| composition | resistivity [μΩ cm], experimental |
|---|---|
| La3Sn5 (Cmcm, 295 K) | 25 |